| formula | value [wt% Sc], measured |
|---|---|
| Ti (P63/mmc, polycrystal): Maximum equilibrium solubility of Sc in hcp (alpha) Ti, reached at the 875 °C eutectoid, in weight percent Sc (6.5 wt% is about 6.9 at%); hcp Ti and hcp Sc do not form a continuous solid solution | 6.5 |